compound & method & value [1] \\
\hline
KClO4 (Pnma, powder, orthorhombic): K0' from thermal Birch EOS fit & experiment & 5.9 \\